Table 8. Band gap of some solids
Material	E_g (eV)
GeHfIr	0
LaHfO₂N	3.35
HfSe₃	1.02
HfB	0